Consider NaIn5S8, which has a band gap of 2.4 eV.

Na2ZnSe2 is a semiconductor. Its band gap is 2.9 eV.

Na2MoO4 is a wide-gap material whose band gap is about 4.57 eV.

Na2Ba6Si46 is metallic, so its band gap is 0 eV.